BiB2O4(OH) is a wide-gap material with an energy gap of approximately 4.28 eV. Ti0.99Sn0.01O2 is known to have an energy gap of 3.32 eV. LaGaS2O possesses an energy gap of 3.0 eV. ZnO has an energy gap of 3.35 eV.